[experimental] Ne (Fm-3m, experimental value quoted from Haensel et al.): band gap = 21.7 eV
[experimental] Cu4SnS4 (Pnma, powder, orthorhombic room-temperature phase, diffuse reflectance spectroscopy, 300 K): band gap = 0.9 eV
[experimental] Sb2Se3 (Pnma, film, orthorhombic, UV-VIS-NIR spectrophotometry): band gap = 1.2 eV
[experimental] Pb3Sb8S15 (C2/c, powder, diffuse reflectance absorption edge): band gap = 1.6 eV
[experimental] Mn(SbO2)2 (P42/mbc, optical band gap): band gap = 2.6 eV
[experimental] Y0.80Dy0.05K0.15VO4 (I41/amd, optical absorption / diffuse reflectance): band gap = 3.6 eV
[experimental] Pr0.05Ca0.95MnO3 (Pnma, film, 100 nm, optical absorption edge at room temperature): band gap = 1.4 eV
[experimental] Sr0.171Pb0.829Se (Fm-3m, FTIR absorption edge, 300 K): band gap = 0.8 eV
[experimental] SrGeS2O (P212121, UV-vis diffuse reflectance, 298 K): band gap = 3.9 eV
[experimental] Ba3Sc1.5In0.5O5Cu2S2 (I4/mmm, diffuse reflectance): band gap = 2.8 eV
[experimental] NaYbO2 (R-3m, optical absorption): band gap = 4.5 eV
[experimental] ScCuO2 (R-3m, film, optical absorption at room temperature): band gap = 4.2 eV
[experimental] SrSnO3 (Pnma, film, 340 nm, optical transmittance): band gap = 4.4 eV
[experimental] GaSe0.32Te0.68 (C2/m, optical spectroscopy): band gap = 1.8 eV
[experimental] Na0.3K0.7Ag2PS4 (I-42m, optical absorption edge): band gap = 2.9 eV
[experimental] Cu3TaSe4 (P-43m): band gap = 2.4 eV
[experimental] CuIn5S8 (Fd-3m, optical absorption): band gap = 1.3 eV
[experimental] Te0.4Se0.6 (P3221, film, transmittance and reflectance): band gap = 1.2 eV
[experimental] Rb2TeBr6 (Fm-3m, experimental optical value tabulated in a review): band gap = 2.2 eV
[experimental] BaZrS3 (Pnma, powder, diffuse reflectance): band gap = 1.9 eV
[experimental] Cu2HgSnS4 (I-42m, powder, diffuse reflectance): band gap = 0.9 eV
[experimental] Cd1.98Gd0.02SiO4 (Fddd, synchrotron VUV-UV luminescence excitation edge): band gap = 4.1 eV
[experimental] Sr2F2Bi0.667S2 (C2/m, powder, monoclinic modulated layered, optical absorption): band gap = 1.9 eV
[experimental] P (P2/c, violet phosphorus, monoclinic, micro optical absorption (reflectance)): band gap = 1.8 eV
[experimental] GaAs0.56Sb0.44 (F-43m, photoluminescence peak, 296 K): band gap = 0.8 eV
[experimental] Ga0.51In0.49P (F-43m, disordered zinc blende, 300 K): band gap = 1.9 eV
[experimental] GaSeB0.01 (P63/mmc, optical absorption, 295 K): band gap = 2.0 eV
[experimental] BiOBr (P4/nmm, nanostructure, tetragonal layered BiOBr, UV-Vis diffuse reflectance): band gap = 2.7 eV
[experimental] CsAgCl2 (Cmcm, nanostructure, UV-vis absorption): band gap = 4.0 eV
[experimental] Te2V2O9 (Fdd2, absorption edge (transmission cutoff)): band gap = 2.0 eV
[experimental] FeSi (P213, cubic B20, infrared reflectivity): band gap = 0.1 eV
[experimental] CuGa0.983Sn0.017S2 (I-42d, film, optical absorption): band gap = 2.3 eV